CaO
Band gap: 7.0 eV

NiO
Band gap: 3.85 eV

As2O3
Band gap: 4.0 eV

LuPO4
Band gap: 8.27 eV

Li4WO5
Band gap: 4.0 eV

LiMgVO4
Band gap: 3.43 eV